Table 2. Bandgap of some solids
Material	$E_g$ (eV)
LaPt₂Si₂	0
LiLa₃SnS₇	2.4
La₅Rh₄	0
K₂La₂Ti₃O₁₀	3.6
AlLa₃	0
SrLa₄Ti₄O₁₅	3.82